Table 8. Band gap of some solids
Material	Eg (eV)
lithium manganate (LiMn2O4)	1.2
europium(II) oxide (EuO)	1.12
Sr3GeOS4	4.1
lanthanum(III) molybdate (La2Mo3O12)	3.6